The gap is 3.29 eV for Na₂Ga₂GeS₆, 2.5 eV for EuCdGeS₄, 2.8 eV for silver gallium germanium sulfide and 0.71 eV for Si0.068Ge0.916Sn0.016.